Pb₃Nb₄O₁₃ is a semiconductor whose band gap is 2.95 eV.

What is the band gap of PbS₃Ta? It has none, as it is a metal.

Another example is Pb₃Sb₈S₁₅, with a band gap of about 1.6 eV.

It takes 0.31 eV to lift an electron across the band gap of PbTe0.6Se0.35S0.05.

Another example is Cu₂PbGeS₄, with a band gap of approximately 1.55 eV.

Another example is Pb0.8Sn0.2Te, with a band gap of around 0.2 eV.

For Pb₃Na, the band gap is zero.

Pb0.1Cd0.9I2 has a band gap of 2.96 eV.

Lead bismuth niobate (Eg = 2.88 eV) is a semiconductor.

CsPbBr2.4Cl0.6 is a semiconductor. Its band gap is around 2.41 eV.